Table 8. Gap of some solids
Material	E_g (eV)
Nb3As	0
AsSBr	2.5
AsI3(S8)3	2.31
NaSnAs	0.65
AlAu4	0
LaAuSb2	0
Rb2Au2I6	1.11
Ta3Au	0
CeAuSb2	0
AuZn3	0